The forbidden gap is 0 eV for RhTa, 0 eV for Rh5Y, 0 eV for Rh3Bi14 and 0 eV for CeRhSi3.